Values from experiment

composition, source, unit cell
"Gd6FeBi2 (P-62m, 210 K)", experimental, "a = 8.36 Å, c = 4.24 Å, 28.5 Å³ per atom"
Hf2S (P63/mmc), experimental, "a = 3.37 Å, c = 11.79 Å"
"Li8SbSn2 (R-3m, trigonal, ordered bcc-derived, Li8Pb3-related, hexagonal setting, 290 K)", experimental, "a = 4.7 Å, c = 31.54 Å"
MnSbS2Br (C2/m), experimental, "a = 12.67 Å, b = 3.85 Å, c = 9.59 Å"
"LaFeAsO (P4/nmm, powder, tetragonal ZrCuSiAs-type, 300 K)", experimental, a = 4.03 Å
CeAgPb (P63/mmc), experimental, "a = 4.84 Å, c = 7.67 Å"
"Ba4PrRu3O12 (C2/m, powder)", experimental, "a = 10.16 Å, b = 5.87 Å, c = 29.32 Å"
"Rb2MnF4 (I4/mmm, tetragonal K2NiF4 type)", experimental, "a = 4.21 Å, c = 13.77 Å"
"Na2SrV4O12 (P4/nbm, powder)", experimental, "a = 10.63 Å, c = 4.96 Å"
"Nd(FeSb3)4 (Im-3, polycrystal)", experimental, a = 9.14 Å
"NbSe2Br2 (C2/m, 293 K)", experimental, 25.6 Å³ per atom
CaNiGe2 (Cmcm), experimental, "a = 4.22 Å, b = 17.38 Å, c = 4.05 Å"
BaTiO3 (R3m), experimental, "a = 5.65 Å, c = 6.95 Å, 12.8 Å³ per atom"
"CdH4C4(NCl)2 (C2/m, 295 K)", experimental, "a = 11.96 Å, b = 7.57 Å"
YNiAl (P-62m), experimental, a = 7.04 Å
H10C2N2O5 (P21212), experimental, "a = 8.02 Å, b = 10.31 Å, c = 3.73 Å, 8.1 Å³ per atom"
"La3FeGaS7 (P63, 173 K)", experimental, "a = 10.18 Å, c = 6.02 Å"
Er2Ni3B6 (Cmmm), experimental, "a = 7.7 Å, b = 8.63 Å, c = 3.46 Å"
"BaMgF4 (Cmc21, powder, 10 K)", experimental, "a = 4.12 Å, b = 14.46 Å, c = 5.81 Å"
"H18C4SN2O5 (P212121, 120 K)", experimental, "a = 6.38 Å, b = 10.46 Å, c = 14.66 Å, 8.2 Å³ per atom"
EuTiAgO4 (Pbcm), experimental, "a = 12.83 Å, b = 5.28 Å, c = 5.28 Å, 12.8 Å³ per atom"
Sr8In4Cu3N5 (Immm), experimental, "a = 3.82 Å, b = 12.44 Å, c = 18.9 Å, 22.4 Å³ per atom"
"Na2Gd2Ti3O10 (I4/mmm, powder)", experimental, "a = 3.79 Å, c = 28.28 Å"
"AlN (F-43m, film)", experimental, a = 4.37 Å
"CeH10C2Cl3O3 (P-1, 150 K)", experimental, 12.3 Å³ per atom
"C8H7BrO2 (P21, 298 K)", experimental, 11.0 Å³ per atom
"La2LiRuO6 (P21/c, powder, 295 K)", experimental, "a = 5.55 Å, b = 5.6 Å"
"Tb2O3 (Ia-3, powder, C-type cubic bixbyite, 300 K)", experimental, a = 10.73 Å
YbAg2 (Imma), experimental, "a = 4.66 Å, b = 7.21 Å, c = 8.18 Å, 22.9 Å³ per atom"
KNbO3 (P4mm), experimental, "a = 4 Å, c = 4.06 Å, 13.0 Å³ per atom"
"H9C6N3Cl2O (P21/c, 90 K)", experimental, 10.4 Å³ per atom
"BaH2O2 (P21/c, 300 K)", experimental, 12.5 Å³ per atom